Some typical values of the bandgap are 3.69 eV for NaEr(MoO4)2, 2.12 eV for CsZnErTe3, 0 eV for ErMo6S8, 2.13 eV for TlErP2Se6, 1.7 eV for Eu3S4, 0.45 eV for EuZn2Sb2, 0 eV for EuIr2Si2, 2.5 eV for Eu2SiO4, 4.3 eV for Eu2O3 and 0 eV for EuAu5.